The band gap is 4.08 eV for SnI₂(O₃F)₂, 4.7 eV for BaLa₂ZnO₅, 3.3 eV for Sr0.95Ti0.995Cu0.005O3, 3.52 eV for Sr₂TiO₄, 3.6 eV for Sr₂MgWO₆ and 0 eV for UTeO.